Titanium diberyllide has a band gap of 0 eV. It is a metal. For CeBe13, the band gap is zero. With a band gap of around 10.6 eV, beryllium oxide is an insulator. NH4Be2BO3F2 is known to have a band gap of approximately 8.12 eV. OsBe2 has a band gap of 0 eV. It is a metal. Cd0.99Be0.01Te possesses a band gap of around 1.53 eV. The valence and conduction bands of BaFe2Se3 are separated by around 0.25 eV. Ba0.5Sr0.5Nb2O6 is a wide-gap material with a band gap of 3.4 eV. The conduction band of Ba2ZnTeO6 lies about 3.52 eV above its valence band. Cu2BaSnSe2S2 exhibits a band gap of 1.63 eV.